Band gap
- Bi4O7: 1.82 eV
- Na3BiO4: 2.61 eV
- LiTa3(Bi2O7)2: 3.5 eV
- Cs3Sb1.7Bi0.3Cl9: 2.85 eV
- BiPO4 (P21/c): 3.85 eV
- Bi4Br3IO4: 2.02 eV
- CuBi(WO4)2: 1.8 eV
- barium bismuth titanate: 3.3 eV
- CeV2BiO8: 1.69 eV
- PbBi2Te4: 0.2 eV